K3Ta2AsS11 exhibits a band gap of 2.21 eV.

Take the band gap of ZnS0.5Te0.5 to be approximately 2.36 eV.

Pb19As26S58 is a semiconductor. Its band gap is 1.59 eV.

What is the band gap of GeS? It is about 1.65 eV.

Pb10Ag3Sb11S28 is a semiconductor with a band gap of 1.39 eV.

Nb21S8 is a metal (Eg = 0 eV).